What is the band gap of B6Si? It is 0.5 eV. YPt2B2C is a metallic conductor, and has no band gap. PrPt2B2C is metallic, so its band gap is 0 eV. WB2 has a band gap of 0 eV. It is a metal. UAu2Al is a metal, with no band gap. AuMn has no band gap: it is a metal.